Experiment gives LiBi (P4/mmm, from the heat capacity, on a single crystal) a superconducting temperature of 2.5 K.